Some typical values of the band gap are 3.1 eV for Ti0.95Sb0.05O2, 0 eV for Ag₃Sb, 1.0 eV for Rb₃Sb, 0.08 eV for Ce₃Pt₃Sb₄, 1.5 eV for Sn₂SbS₂I₃ and 1.0 eV for Li₃Sb (hexagonal).